La0.92Bi1.08S3 has a 0.98 eV band gap. How wide is the band gap in PbBi2Se4? It's around 0.32 eV. Bismuth thioiodide (BiSI) (E_g = 1.63 eV) is a semiconductor. What is the band gap of Ag2BiO3? It is around 1.25 eV. The band gap in strontium bismuth niobium oxide (SrBi2Nb2O9) amounts to 3.43 eV. The band gap of BiRh is 0 eV, as it is metallic.